| formula | magnetic order, measured |
|---|---|
| Cr2Si2Tb (I4/mmm, of the Cr moments, for Cr) | antiferromagnetic |